Vanadium diboride (VB2) has a forbidden gap of 0 eV. It is a metal.

Copper(II) orthovanadate (Cu3V2O8) is known to have a forbidden gap of about 2.0 eV.